| Material | Energy gap (eV) |
|---|---|
| Zn2BHO4 | 5.33 |
| C4H10N2O4 | 5.1 |